AgGaGe₂Se₆ possesses an energy gap of 2.15 eV. Consider BeGeN₂, which has an energy gap of around 4.9 eV.